What is the band gap of copper ditelluride (CuTe₂)? It has none, as it is a metal. E_g(NdCuO₂) = 3.14 eV. CuBS₂ is a wide-gap material with a band gap of around 3.61 eV. Nb₈Cu₂O₂₁ is characterized by a band gap of around 1.65 eV.